The bandgap in K2FeGe3Se8 amounts to 1.95 eV. The bandgap of La5Ge3 is 0 eV, as it is metallic. Ag2PbGeS4 has a bandgap of 1.68 eV. The conduction band of Sr2ZnGe2O7 lies 4.31 eV above its valence band. What is the bandgap of Li2PbGeS4? It is 2.41 eV. For BaGa2GeSe6, the bandgap is 2.22 eV.